{"formula": "Pd (Fm-3m): Total ferromagnetic saturation moment per Co atom, including the moment induced on Pd, in Pd with 20 at.% Co", "source": "measured", "value [muB per Co atom]": 3.7}
{"formula": "Co2B (I4/mcm): Ordered moment per Co atom in ferromagnetic Co2B, from the measured magnetization", "source": "measured", "value [muB per Co atom]": 0.8}
{"formula": "Co4N (Pm-3m, film, 17 K): Average ordered moment per Co atom in ferromagnetic Co4N (spins parallel), saturated in 0.5 T at 17 K", "source": "measured", "value [muB per Co atom]": 1.75}
{"formula": "Pd (Fm-3m): Total ferromagnetic saturation moment per Co atom, including the moment induced on Pd, in a Pd-Co alloy with 80 at.% Co", "source": "measured", "value [muB per Co atom]": 1.9}